Values from experiment

## Li2SnTeO6 (Pnn2)
Experimental results
band gap: 4.0 eV

## CaMg2N2 (P-3m1, powder, optical reflectance)
Experimental results
band gap: 3.2 eV

## MoH2Te2O8 (I-4, tetragonal I-4, UV-Vis-NIR transmittance, 300 K)
Experimental results
band gap: 3.4 eV

## BaTeO3 (P21/c, powder, diffuse reflectance)
Experimental results
band gap: 4.2 eV